formula	value (experimental) [La fraction x on the Ba site]
BaTiO3 (Amm2, powder): Approximate La content x in Ba1-xLaxTi1-x/4O3 at which the orthorhombic-to-tetragonal ferroelectric transition temperature appears to merge with the tetragonal-to-cubic (Curie) temperature; both temperatures fall as La replaces Ba, at different rates	0.08